Values from experiment

composition	unit cell (experimental)
MnCoGe (P63/mmc)	a = 4.067 Å, c = 5.284 Å
CsB3O5 (P212121)	a = 6.18 Å, b = 8.48 Å, c = 9.17 Å, 13.35 Å³ per atom
BaRuO3 (P63/mmc, 4-layer polytype)	a = 5.729 Å, c = 9.5 Å
NaSrAs (P-62m)	a = 7.829 Å, c = 4.585 Å, 27.04 Å³ per atom
TiGeRu2 (Fm-3m, polycrystal, 300 K)	a = 6.034 Å
GaMo4Se8 (F-43m, powder, 300 K)	a = 10.175 Å
SrAl4 (I4/mmm)	a = 4.459 Å
TbCrO4 (I41/amd)	a = 7.166 Å, c = 6.281 Å, 13.44 Å³ per atom
ScNiSb (F-43m)	a = 6.07 Å
LuCr(BO3)2 (R-3, powder, dolomite-type, hexagonal setting, 300 K)	a = 4.744 Å, c = 15.347 Å
K0.2Rb1.8PdC2 (P-3m1, 295 K)	a = 5.347 Å, c = 5.293 Å
Na5BiP4O14 (P-1)	12.68 Å³ per atom
AlPt5P (P4/mmm, powder, tetragonal 1-5-1 layered structure, 300 K)	a = 3.898 Å, c = 6.806 Å
GaI3O9 (P63, 290 K)	a = 9.092 Å, c = 5.286 Å, 14.56 Å³ per atom
H4C4N2O3 (P212121, 168 K)	a = 4.897 Å, b = 7.205 Å, c = 14.719 Å, 9.99 Å³ per atom
H0.46VO2 (Pnnm, doped, orthorhombic O1a (metallic))	a = 4.489 Å, b = 4.704 Å, c = 2.885 Å
SrPd2Ge2 (I4/mmm)	a = 4.409 Å, c = 10.127 Å
Ho2Au5F21 (P-1)	15.14 Å³ per atom
Cs2UCl4O2 (C2/m, 20 K)	28.39 Å³ per atom
TaNO (I41/amd)	a = 3.92 Å, c = 10.113 Å
FeH4SO6 (Pccn, 293 K)	a = 6.316 Å, b = 7.755 Å, c = 8.988 Å, 9.17 Å³ per atom
Al(PO3)3 (P21/c, powder, monoclinic cyclohexaphosphate with 6-membered phosphate rings, P21/c setting)	a = 6.072 Å, b = 15.036 Å, c = 8.182 Å
C3H3I (P-1, 118 K)	13.57 Å³ per atom
Zr1.02Cr1.98 (Fd-3m, 295 K)	a = 7.21 Å